Some typical values of the band gap are 4.08 eV for SnI2(O3F)2 and 4.1 eV for Tm(IO3)3.